The bandgap is 2.24 eV for GaS0.37Se0.63, 2.9 eV for KSbP₂S₆, 1.38 eV for Pb₁₄As₆S₂₃ and 1.8 eV for Tl₃AsS₄.